Ca₃PbN has no band gap: it is a metal. What is the band gap of Ca₂GeGa₂S₆O? It is approximately 3.15 eV. Take the band gap of CaV₂O₄ to be 0.07 eV. Calcium gallium sulfide has a band gap of 4.2 eV. Calcium iodide (CaI₂) is characterized by a band gap of approximately 6.0 eV. Ca₂NiOsO₆ has a 0.33 eV band gap. Eg(CaMnGe₂O₆) = 3.44 eV. CaLiAu is a metal (Eg = 0 eV). Ca₂Cu₆P₅ has a band gap of 0 eV. It is a metal. Calcium selenide (CaSe) exhibits a band gap of approximately 3.85 eV.